[lab-measured] GaCuO2 (Pna21, powder): Al fraction x in ion-exchanged Cu(Ga1-xAlx)O2 at which the tetragonal γ-LiAlO2-type phase first appears; below it the powder is single-phase wurtzite-derived β (x sampled in steps of 0.1): value = 0.7 Al fraction of Ga sites